PtAs₂
Band gap: 0.5 eV

ZnAs
Band gap: 0.9 eV

Ba₂As₂S₅
Band gap: 2.02 eV

InAs0.76P0.24
Band gap: 0.61 eV

Cs₃BAs₂
Band gap: 1.8 eV

Pb₁₄As₆S₂₃
Band gap: 1.38 eV

YbAs
Band gap: 0 eV

FeAsSe
Band gap: 0.6 eV

In0.7Ga0.3As
Band gap: 0.58 eV

K₇NbAs₄
Band gap: 1.8 eV